URuGa has no band gap: it is a metal. RuBe2 has a band gap of 0 eV. It is a metal. LaRu2As2 is a metal, with no band gap. Rh has a band gap of 0 eV. It is a metal.